Ir5Th has a band gap of 0 eV. It is a metal. Consider EuIr4In2Ge4, which has a band gap of around 0.26 eV.